Take the band gap of zirconium vanadate (ZrV2O7) to be 2.05 eV.

Cd2BiVO6 is known to have a band gap of 2.78 eV.

TlV6S8 is metallic, so its band gap is 0 eV.

E_g(Ti0.995V0.005O2) = 3.21 eV.

ZrV2 is metallic, so its band gap is 0 eV.

Ga5V2 has a band gap of 0 eV. It is a metal.

V3Sn is a metal, with no band gap.

What is the band gap of MoVC? It has none, as it is a metal.

Holmium orthovanadate is a wide-gap material. Its band gap is 3.79 eV.

Lu0.5Tb0.5VO4 exhibits a band gap of 3.0 eV.